What is the band gap of lithium aluminum nitride (Li₃AlN₂)? It is 4.4 eV. CuAl0.5Ga0.5O2 is a semiconductor whose band gap is around 2.84 eV. Strontium monoaluminate exhibits a band gap of approximately 6.5 eV. What is the band gap of niobium trialuminide (Al₃Nb)? It has none, as it is a metal. With a band gap of around 1.8 eV, Al0.08In1.92Se3 is a semiconductor. E_g(Si₄Al₂O₂N₆) = 6.2 eV. Barium aluminum sulfide (BaAl₂S₄) possesses a band gap of about 4.1 eV. CeAl₄Ni is a metal (E_g = 0 eV). Lutetium aluminum garnet is known to have a band gap of 7.0 eV. AlPt is metallic, so its band gap is 0 eV.